SrAl4 (I4/mmm): Wave vector eta of the incommensurate charge-density-wave lattice modulation q = (0, 0, eta) in SrAl4 with 45% of Sr replaced by Ba, up from 0.097 in undoped SrAl4 | lab-measured | value 0.21 reciprocal lattice units (2 pi/c)